EuV2BiO8 exhibits a band gap of around 2.64 eV. Na8Eu2(Ge2S6)2 is a semiconductor. Its band gap is 2.15 eV. EuCdGeSe4 has a 2.25 eV band gap. EuNbO4 (E_g = 4.73 eV) is a wide-gap material. The band gap is 2.14 eV in HgEuSnS4, against 0.26 eV in EuIr4In2Ge4.